| Crystal | $E_g$ (eV) |
|---|---|
| Sr18Ge9O5S31 | 3.61 |
| Lu0.5Dy0.5VO4 | 3.64 |
| CdO | 0.84 |
| RbIO3 | 4.0 |